| Compound | Eg (eV) |
|---|---|
| Al₂CdSe₄ | 2.95 |
| AgInSnSe₄ | 0.94 |